{"formula": "Fe8N (I4/mmm)", "source": "measured", "unit cell": "a = 5.72 Å, c = 6.29 Å"}
{"formula": "KIO3 (P1)", "source": "measured", "unit cell": "17.78 Å³ per atom"}
{"formula": "NbRh (P4/mmm)", "source": "measured", "unit cell": "a = 2.842 Å, c = 3.809 Å, 15.38 Å³ per atom"}
{"formula": "Ti0.95Zr0.05C0.5N0.5 (Fm-3m)", "source": "measured", "unit cell": "a = 4.288 Å"}
{"formula": "Ge4PbO9 (P321)", "source": "measured", "unit cell": "a = 11.42 Å, c = 4.753 Å, 12.78 Å³ per atom"}
{"formula": "LiUN2 (I41/amd)", "source": "measured", "unit cell": "a = 4.391 Å, c = 11.044 Å, 13.31 Å³ per atom"}
{"formula": "C2H8N6NiS2 (P21/c, 293 K)", "source": "measured", "unit cell": "a = 9.381 Å, c = 6.057 Å"}
{"formula": "EuPd2 (Fd-3m)", "source": "measured", "unit cell": "a = 7.763 Å"}
{"formula": "RbAuBr4 (P21/c)", "source": "measured", "unit cell": "33.87 Å³ per atom"}
{"formula": "Ce2NCl3 (Ibam, powder)", "source": "measured", "unit cell": "c = 6.107 Å"}
{"formula": "MoN0.98 (Fm-3m, film, 30 nm)", "source": "measured", "unit cell": "a = 4.219 Å"}
{"formula": "Yb2Ge (Pnma)", "source": "measured", "unit cell": "a = 7.567 Å, b = 4.822 Å, c = 9.022 Å, 27.43 Å³ per atom"}
{"formula": "Ba0.975La0.017Zr0.2Ti0.75Sn0.05O3 (Pm-3m, cubic perovskite, 300 K)", "source": "measured", "unit cell": "a = 4.081 Å"}
{"formula": "Mn4Nb7Ge8 (Pnma)", "source": "measured", "unit cell": "a = 13.81 Å, b = 5.2 Å, c = 16.58 Å, 15.67 Å³ per atom"}
{"formula": "NbTiZr (Im-3m)", "source": "measured", "unit cell": "a = 3.397 Å"}
{"formula": "BAsO4 (P3121)", "source": "measured", "unit cell": "a = 4.547 Å, c = 10.304 Å, 10.25 Å³ per atom"}
{"formula": "Nd0.7Gd0.3AlO3 (Pnma, 295 K)", "source": "measured", "unit cell": "b = 7.482 Å"}
{"formula": "HC6OF5 (Cc, 292 K)", "source": "measured", "unit cell": "12.02 Å³ per atom"}
{"formula": "C6H9O2N3 (C2/c, 120 K)", "source": "measured", "unit cell": "9.02 Å³ per atom"}
{"formula": "Na0.96K0.04CN (Pmmn, 10 K)", "source": "measured", "unit cell": "a = 3.658 Å, b = 5.502 Å, c = 4.814 Å"}
{"formula": "C25H20BrNO3 (P1, 123 K)", "source": "measured", "unit cell": "10.47 Å³ per atom"}
{"formula": "LaCoIn5 (P4/mmm)", "source": "measured", "unit cell": "c = 7.615 Å"}
{"formula": "Li3Ca0.719Sr0.281MnN3 (R-3, 295 K)", "source": "measured", "unit cell": "a = 5.773 Å, c = 18.695 Å"}
{"formula": "CsFeO2 (Pbca, powder, 306 K)", "source": "measured", "unit cell": "a = 5.917 Å, b = 11.886 Å, c = 16.779 Å"}
{"formula": "CsB3H2O5F2 (P21/c, 300 K)", "source": "measured", "unit cell": "13.08 Å³ per atom"}
{"formula": "C8H5I2NO4 (Pnma, 292 K)", "source": "measured", "unit cell": "a = 8.061 Å, b = 12.45 Å, c = 11.679 Å"}
{"formula": "Mn(ReO4)2 (P-3m1, 295 K)", "source": "measured", "unit cell": "a = 5.866 Å"}
{"formula": "Mn3Ga (I4/mmm, tetragonal D0_22, 300 K)", "source": "measured", "unit cell": "a = 3.912 Å, c = 7.097 Å"}
{"formula": "SnSe (Pnma, powder, orthorhombic GeSe-type, Pnma setting)", "source": "measured", "unit cell": "a = 11.507 Å, b = 4.155 Å, c = 4.447 Å"}
{"formula": "C4H9O2N3 (P21/c, 290 K)", "source": "measured", "unit cell": "8.59 Å³ per atom"}
{"formula": "C12H12Cl2CuN8O8 (C2/m, 296 K)", "source": "measured", "unit cell": "10.77 Å³ per atom"}
{"formula": "CrIr (P63/mmc)", "source": "measured", "unit cell": "a = 2.675 Å, c = 4.267 Å"}